Cerium monosilicide (CeSi) is a metallic conductor, and has no bandgap.

CuInS1.2Se0.8 exhibits a bandgap of about 1.16 eV.

CdSe0.4Te0.6's bandgap is 1.4 eV.

It takes about 1.99 eV to lift an electron across the bandgap of Zn0.33Cd0.67Se.